ZrV₂
Gap: 0 eV

Lu0.5Pr0.5VO4
Gap: 3.21 eV